Reported measurements

Experiments find that Cu4Mo5O17 (P-1) has a unit cell of 12.15 Å³ per atom.